The conduction band of NiAl2O4 lies 3.34 eV above its valence band. Li0.016Ni0.984O is a wide-gap material with a forbidden gap of around 3.85 eV. Cu0.75Ni0.25 is a metallic conductor, and has no forbidden gap. Ni3P is metallic, so its forbidden gap is 0 eV. LaNi2Cu3 is a metal (Eg = 0 eV). The forbidden gap of ZrNi2Sn is 0 eV, as it is metallic. MgNi3C is a metallic conductor, and has no forbidden gap. CeNi is a metal (Eg = 0 eV). NiZr has no forbidden gap: it is a metal. CeNiGe3 has no forbidden gap: it is a metal.